PtTi3
Band gap: 0 eV

ZnTiO3
Band gap: 3.1 eV

Ca0.98Mg0.02TiO3
Band gap: 3.44 eV

TiSi
Band gap: 0 eV

TiS3
Band gap: 1.07 eV

RuTi
Band gap: 0 eV